Researchers measured SF6 (C2/m) and found that its unit cell is 12.64 Å³ per atom.